lithium iodate (LiIO₃)
Band gap: 4.37 eV

cesium lithium yttrium chloride (Cs₂LiYCl₆)
Band gap: 7.5 eV

LiNb0.55Ta0.45O3
Band gap: 3.97 eV

Li₂Co(WO₄)₂
Band gap: 2.96 eV